With a band gap of about 1.18 eV, Ba2MnO2Ag1.86Se2 is a semiconductor.

The valence and conduction bands of Ag2Mo3Te3O16 are separated by 2.85 eV.